The band gap of Hg3NbF6 is 0 eV, as it is metallic.

The conduction band of gadolinium sulfofluoride (GdSF) lies about 2.53 eV above its valence band.